The band gap in Nd2Se3 amounts to 1.6 eV.

The band gap is 3.7 eV in KNb3O8, against 0.2 eV in NdNiO3.

Nb2SC is metallic, so its band gap is 0 eV.

The accepted value for the band gap of LiNbO3 is 4.0 eV.

Nb3Si has a band gap of 0 eV. It is a metal.